Table 4. Band gap of some solids
Material	$E_g$ (eV)
CoTiO₃	2.25
KTiNbO₅	3.6
TiS₃	1.07
TiIrSb	2.4
BaTiO₃	3.22
KTiAsO₅	3.29